E_g(C4H10N2O4) = 5.1 eV.

Ti2InN is a metal, with no band gap.

The conduction band of Ga0.999Eu0.001N lies around 3.39 eV above its valence band.

The band gap of trilithium nitride is 2.2 eV.